Take the forbidden gap of YVSe₂O₈ to be 2.7 eV. It takes around 3.31 eV to lift an electron across the forbidden gap of Ag₂SO₃. NaOsO₃ is a narrow-gap material with a forbidden gap of approximately 0.1 eV. The valence and conduction bands of Ca₂FeClO₃ are separated by about 2.19 eV.